Laboratory data

| composition | formation enthalpy [kJ/mol], experimental |
|---|---|
| Y5Ge3 (P63/mcm, 298.15 K) | -718.4 |
| Ta2N (P-31m, 298.15 K) | -270.7 |
| TbFeO3 (Pnma) | -1384 |
| Y5Ru2 (C2/c, powder) | -191.1 |
| CH4N2O (P-421m, 298.15 K) | -333.4 |
| Na2O (Fm-3m, 298 K) | -418 |
| Li2H2SO5 (P21, 298.15 K) | -1736 |
| MgSiO3 (Pbca, 298.15 K) | -1546 |
| K2UO4 (I4/mmm, 298.15 K) | -1921 |
| PtGa (P213, 298 K) | -114.6 |
| CuFeS2 (I-42d, 298.15 K) | -193.6 |
| CoCl2 (R-3m, at 298.15 K, by averaging two published results) | -311.2 |
| EuFeO3 (Pnma, 298.15 K) | -1286 |
| Zn4B2H2O8 (P21, powder) | -3030 |
| AlHO2 (Cmc21) | -996.1 |
| NaBr (Fm-3m) | -361 |
| Cu3BiS3 (P212121, powder, 298 K) | -209.9 |
| NH4ClO4 (Pnma, 298.15 K) | -295.3 |
| Fe2SiO4 (Fd-3m, 298.15 K) | -1472 |
| NaAlH2CO5 (Imma, powder, 298 K) | -1963 |
| Fe1.04Se (P4/nmm, 298.15 K) | -69.6 |
| Na2Ti6O13 (C2/m, powder, 298.15 K) | -6320 |
| Bi8Te9 (R-3m, powder, 298 K) | -286.9 |
| FeB (Pnma) | -73 |